The band gap of Pd₂Sn is 0 eV, as it is metallic.

TmSbPd's band gap is 0.09 eV.

What is the band gap of La₃Pd₅Si? It has none, as it is a metal.

UPd₂Ga has no band gap: it is a metal.

The band gap of Pd₃Ag₂S is 0 eV, as it is metallic.

Cs₄PbCl₆ is characterized by a band gap of about 4.37 eV.